composition, source, unit cell
TaP2C16Br4 (P21/c), experimental, 24.62 Å³ per atom